[measured] Mn3PdN (Pm-3m, powder, 10 K): Spontaneous volume magnetostriction at 10 K: relative volume of the antiferromagnetic state over the paramagnetic thermal expansion extrapolated to the same temperature (positive means magnetic order expands the cell): value = 3.6 10^-3 (relative volume change)